Reported measurements

formula, source, value [degrees C]
"BaTiO3 (R3m): Rhombohedral-to-orthorhombic ferroelectric transition temperature on heating with 3% of Ti replaced by Sn, up from -64 C in undoped BaTiO3", experimental, -14